| Material | E_g (eV) |
|---|---|
| Ni(HO)₂ | 3.5 |
| Mn₂As₄H₃₂S₁₆N₈ | 2.31 |
| C₂₂H₁₄ (P-1) | 1.78 |
| Rb₂HC₃N₃O₃ | 4.96 |